NiF2 is an insulator whose bandgap is around 9.0 eV. CuNi(CN)4 has a 2.7 eV bandgap. For KNiF3, E_g = 6.2 eV. Ni3Bi2S2 is a metal, with no bandgap.